Reported measurements

When C5H11N2O4 (P1, 293 K) is measured, the unit cell is 8.7 Å³ per atom.

Researchers measured C5Cl4 (P21/c, 100 K) and found that its unit cell is 17.5 Å³ per atom.

When La2TiZnO6 (P21/c) is measured, the unit cell is 12.3 Å³ per atom.

When Li2GaAu (F-43m) is measured, the unit cell is a = 6.19 Å, 14.8 Å³ per atom.

When PrPt2Si2 (P4/nmm, CaBe2Ge2-type tetragonal) is measured, the unit cell is a = 4.24 Å, c = 9.78 Å.

When Eu2Pt2In (C2/c) is measured, the unit cell is c = 8.27 Å.

When Rh3Tl2S2 (R-3m, powder) is measured, the unit cell is a = 5.64 Å.

When Ca3Al2O6 (Pm-3m) is measured, the unit cell is a = 7.62 Å, 13.4 Å³ per atom.